The band gap is 1.35 eV for Li2NiSn3S8, 2.38 eV for MgDy2S4, 1.2 eV for RhAsS, 1.7 eV for trieuropium tetrasulfide (Eu3S4), 0 eV for Pd3Ag2S, 1.71 eV for Y6Ge2.5S14, 3.1 eV for ZnS0.7O0.3, 1.86 eV for Ba2ThCu2S5, 2.81 eV for Rb2Au2Cd2S4 and 1.57 eV for Cu2GeS2.4Se0.6.